BaHf0.45Zr0.55S3 has a band gap of approximately 1.88 eV. The valence and conduction bands of BaSe are separated by approximately 3.7 eV. BaAl2B2O7 (E_g = 6.19 eV) is an insulator. Cu2BaSnS4 is a semiconductor with a band gap of about 1.95 eV.